How wide is the forbidden gap in LiCu3TiS4? It's about 2.23 eV.

Cu6Ge6O24H12 exhibits a forbidden gap of 3.76 eV.

The forbidden gap of CuIn5S8 (1.3 eV) is narrower than that of Cu2MnSnS4 (1.59 eV).